Some typical values of the band gap are 0.65 eV for PdSSe, 0 eV for Pd3Te, 0 eV for CaPd2Ge2, 0.1 eV for YPdBi, 0 eV for BiPdSe and 0 eV for Pd.